Experimental results

Experiment gives YNi4B (P6/mmm, calorimetric) a Debye temperature of 458 K.
Experiments find that Th7Fe3 (P63mc, from the low-temperature heat capacity, on a polycrystal) has a Debye temperature of 152 K.
Experiment gives Fe0.2Co0.2Ni0.2Rh0.2Ir0.2Zr2 (I4/mcm, calorimetric) a Debye temperature of 235 K.
Experiment gives Hf3Co(CuS4)2 (Fd-3m, elastic) a Debye temperature of 261.3 K.
Experiments find that Mo4ReSi3 (I4/mcm, calorimetric) has a Debye temperature of 403 K.
Experiment gives Ta0.9W0.1Se2 (R3m, 3-layer polytype, calorimetric) a Debye temperature of 203 K.
Experiment gives MgPd2Sb (Fm-3m, ceramic, full Heusler (MnCu2Al type), calorimetric) a Debye temperature of 201 K.
Experiments find that Pb0.2Sn0.8Se0.2Te0.8 (Fm-3m, elastic) has a Debye temperature of 190.5 K.
Experiment gives TaPbSe2 (P-6m2, calorimetric) a Debye temperature of 145 K.
Experiments find that LaNiSi (I41md, polycrystal, calorimetric) has a Debye temperature of 230 K.
Experiment gives SiO2 (P3121, elastic) a Debye temperature of 563 K.
Experiment gives YCu (Pnma, calorimetric) a Debye temperature of 260 K.
Experiments find that SrCr2As2 (I4/mmm, calorimetric) has a Debye temperature of 256 K.
Experiments find that Cr1.9Fe0.1GeC (P63/mmc, calorimetric) has a Debye temperature of 503 K.
Experiment gives BaSn5 (P6/mmm, roughly, from the low-temperature heat capacity, on a single crystal) a Debye temperature of 182 K.
Experiment gives Ti3SiC2 (P63/mmc, calorimetric) a Debye temperature of 620 K.
Experiment gives Mo0.8Re0.2 (Im-3m, calorimetric) a Debye temperature of 420 K.
Experiment gives ScPdSi (Pnma, orthorhombic TiNiSi type, calorimetric) a Debye temperature of 354 K.
Experiment gives LuCr6Ge6 (P6/mmm, calorimetric) a Debye temperature of 458 K.
Experiment gives Sr2CuTe0.4W0.6O6 (I4/m, calorimetric) a Debye temperature of 396 K.
Experiments find that Cr2AlC (P63/mmc, polycrystal, calorimetric) has a Debye temperature of 673 K.
Experiments find that InTe (I4/mcm, calorimetric) has a Debye temperature of 169 K.
Experiment gives Zr2Ni0.6Fe0.4 (I4/mcm, calorimetric) a Debye temperature of 232 K.
Experiments find that Fe4.85Ni7.15 (Fm-3m, elastic) has a Debye temperature of 436 K.
Experiments find that TaSnS2 (P63/mmc, polycrystal, calorimetric) has a Debye temperature of 257 K.
Experiment gives Mn2SnRh (I-4m2, polycrystal, calorimetric) a Debye temperature of 279.1 K.
Experiment gives Nb3Au (Pm-3n, by calorimetry) a Debye temperature of 253 K.
Experiments find that Cu2CoSnS4 (I-42m, ceramic, 97% dense, stannite, elastic, 300 K) has a Debye temperature of 276.4 K.
Experiments find that BaFe2S3 (Cmcm, orthorhombic ladder structure, calorimetric) has a Debye temperature of 244 K.
Experiments find that Mo3Re2 (Im-3m, calorimetric) has a Debye temperature of 373 K.
Experiments find that LaPt3P (P4/nmm, ceramic, tetragonal antiperovskite, calorimetric) has a Debye temperature of 218 K.
Experiments find that NaI (Fm-3m, elastic) has a Debye temperature of 167 K.